Measured properties

composition & method & Sommerfeld coefficient [mJ/(mol K²)] \\
\hline
Fe2Ge2La (I4/mmm, from the heat capacity) & experiment & 36 \\
LaFe4P12 (Im-3, at low temperatures, by thermal-relaxation calorimetry, on a polycrystal) & experiment & 52 \\
URhGe (Pnma) & experiment & 160 \\
YbNi2B2C (I4/mmm, roughly, in a heavy-fermion state, from the specific heat, on a single crystal) & experiment & 530 \\
Nb3Sn (Pm-3n, below 22 K, by relaxation calorimetry, on a polycrystal) & experiment & 55 \\
YbPd2Si2 (I4/mmm, from the heat capacity) & experiment & 203 \\
C (P63/mmc, below 1.2 K, from the heat capacity, on natural Madagascar graphite) & experiment & 0.014 \\
Tl2Pt3 (P63/mmc, give or take 0.05, from the low-temperature heat capacity, on a single crystal) & experiment & 0.52 \\
FeTe (P4/nmm, with 8 to 12% excess iron, at a low temperature, from the heat capacity, on a single crystal) & experiment & 33 \\
CaBi2 (Cmcm, after taking off 0.5 for impurity phases, from 0.9 to 1.8 K, from the heat capacity, on a single crystal) & experiment & 4.1 \\
Mn3P (I-4) & experiment & 104 \\
Ti6Sn5 (P63/mmc, at a low temperature, from the heat capacity) & experiment & 40 \\